Laboratory data

formula, source, unit cell
"C6H2O2NICl2 (Pnma, 90 K)", measured, "a = 8.78 Å, b = 6.9 Å, c = 14.35 Å, 15.5 Å³ per atom"
"Ba8Al2IrO14 (C2/m, monoclinic C2/m, 90 K)", measured, a = 19.83 Å
"BaFe12O19 (P63/mmc, M-type hexaferrite (magnetoplumbite))", measured, a = 5.89 Å
"Tb2Al6Si4Pt (R-3m, 293 K)", measured, "a = 4.15 Å, c = 50.99 Å, 19.5 Å³ per atom"